| Material | E_g (eV) |
|---|---|
| NbPbS3 | 0 |
| Nb2PdSe5 | 0 |
| Nb3Ga | 0 |
| magnesium metaniobate (MgNb2O6) | 4.2 |